Zr3Au is a metal, with no band gap.

What is the band gap of AuSb2? It has none, as it is a metal.